SnS1.74Se0.26 is a semiconductor. Its forbidden gap is approximately 1.92 eV. CdAg2(PS3)2 is characterized by a forbidden gap of around 2.49 eV.